BaSiN₂ is a wide-gap material whose band gap is around 4.1 eV.

C₄H₁₀N₂O₄ is an insulator with a band gap of 5.1 eV.

The band gap is 2.83 eV in Zn0.76Ga0.24N0.24O0.76, against 2.4 eV in TaON (P21/c).

Take the band gap of NH₄H₂PO₄ to be approximately 6.8 eV.

Lanthanum tantalum oxynitride (LaTaON₂) is a semiconductor. Its band gap is 2.0 eV.

Take the band gap of LiGe₂N₃ to be 4.16 eV.

The accepted value for the band gap of BN (hexagonal) is 5.96 eV.

It takes approximately 2.02 eV to lift an electron across the band gap of C₁₈H₄₂Bi₂I₉N₃.

CaMgZnN₂ is characterized by a band gap of about 2.45 eV.